Values from experiment

Task: give the experimental result for Mg0.001Fe1.091Al1.908O4 (Fd-3m, 296 K).
Answer: unit cell a = 8.165 Å

Task: give the experimental result for CsLaZr6FeCl18 (P-31c).
Answer: unit cell a = 9.64 Å, c = 18.332 Å, 27.32 Å³ per atom

Q: What unit cell has been measured for Ti2C1.02N0.98 (Fm-3m)?
A: a = 4.278 Å.

Q: What unit cell has been measured for Dy4CdNi (F-43m, powder)?
A: a = 13.432 Å.

Task: give the experimental result for CaH8C6O7 (C2/m, 100 K).
Answer: unit cell 9.95 Å³ per atom

Q: What unit cell has been measured for Cu2ZnSnS4 (I-42m)?
A: a = 5.433 Å, c = 10.837 Å.

Task: give the experimental result for C10H18CoNa2O16 (C2/m, 293 K).
Answer: unit cell 9.76 Å³ per atom

Q: What unit cell has been measured for CuHClO (P21/c)?
A: c = 5.555 Å.

Q: What unit cell has been measured for CuP2H7C2NO6 (P21/c)?
A: 9.50 Å³ per atom.

Q: What unit cell has been measured for Ta3O8 (Pmma)?
A: a = 16.702 Å, b = 3.84 Å, c = 8.929 Å, 13.02 Å³ per atom.

Task: give the experimental result for K2MgH12S2O14 (P21/c).
Answer: unit cell 10.65 Å³ per atom

Task: give the experimental result for ZnH8C5O5 (P21/c, 294 K).
Answer: unit cell 9.11 Å³ per atom

Task: give the experimental result for Sn0.988Mg0.012O2 (P42/mnm, doped, rutile).
Answer: unit cell a = 4.742 Å, c = 3.181 Å

Q: What unit cell has been measured for YHg (Pm-3m)?
A: a = 3.682 Å, 24.96 Å³ per atom.

Q: What unit cell has been measured for Lu2CdS4 (Fd-3m)?
A: a = 10.945 Å, 23.41 Å³ per atom.

Q: What unit cell has been measured for KCuSe (P63/mmc)?
A: a = 4.18 Å.

Task: give the experimental result for CaYMn2O6 (Pnma).
Answer: unit cell a = 5.464 Å, b = 7.442 Å, c = 5.303 Å

Q: What unit cell has been measured for Ho2Ge2O7 (P41212)?
A: a = 6.806 Å, c = 12.38 Å.

Q: What unit cell has been measured for Ge0.8Sn0.2Sb6Te10 (R-3m)?
A: a = 4.274 Å, c = 102.19 Å.

Task: give the experimental result for LuBi2ClO4 (P4/mmm, powder).
Answer: unit cell a = 3.823 Å, c = 8.856 Å

Q: What unit cell has been measured for CeCoIn5 (P4/mmm, powder)?
A: a = 4.613 Å, c = 7.551 Å.

Q: What unit cell has been measured for AsI3 (R-3)?
A: a = 7.209 Å, c = 21.436 Å, 40.19 Å³ per atom.

Q: What unit cell has been measured for CuH9C6N2ClO4 (P-1, 296 K)?
A: 10.00 Å³ per atom.

Q: What unit cell has been measured for Hg2BrN (P63/mmc)?
A: a = 6.65 Å, c = 11.19 Å.